For BaSrInO₃F, Eg = 4.08 eV. The forbidden gap of BiI0.3Br0.7 is 0.2 eV. How wide is the forbidden gap in CdI₂? It's 3.5 eV. Sn₂SbSe₂I₃ (Eg = 1.22 eV) is a semiconductor. Ce₃I(SiS₄)₂'s forbidden gap is 2.92 eV. The forbidden gap in Rb₂TeI₆ amounts to 1.43 eV.